According to lab measurements, Er3CrS6 (Pnnm, 293 K) has a unit cell of a = 13.19 Å, b = 15.82 Å, c = 3.73 Å, 19.5 Å³ per atom.
According to lab measurements, TiNiSn (F-43m, powder) has a unit cell of a = 5.94 Å.
In the laboratory, NiS2 (Pa-3, 135 K) shows a unit cell of a = 5.68 Å, 15.2 Å³ per atom.
In the laboratory, CoH8C4(NO2)2 (C2/m, 120 K) shows a unit cell of a = 7.65 Å, b = 8.3 Å, c = 5.49 Å.
In the laboratory, C10H5IO3 (P-1, 100 K) shows a unit cell of 11.7 Å³ per atom.
According to lab measurements, C10H7NS3 (P21/c, 271 K) has a unit cell of 12.1 Å³ per atom.
According to lab measurements, CrNiO4 (Cmcm) has a unit cell of a = 5.48 Å, b = 8.22 Å, c = 6.13 Å, 11.5 Å³ per atom.
According to lab measurements, C30H16S6 (P21/c, 113 K) has a unit cell of a = 26.26 Å, b = 7.36 Å, c = 6.17 Å.
According to lab measurements, Hf(MoO4)2 (Pmn21, powder, 295 K) has a unit cell of a = 5.84 Å, b = 7.28 Å, c = 9.08 Å.
In the laboratory, CaTeO3 (P21/c) shows a unit cell of 16.9 Å³ per atom.
In the laboratory, Cr1.98Fe0.02O3 (R-3c) shows a unit cell of a = 4.96 Å, c = 13.59 Å.
In the laboratory, NiFe1.8Al0.2O4 (Fd-3m) shows a unit cell of a = 8.29 Å.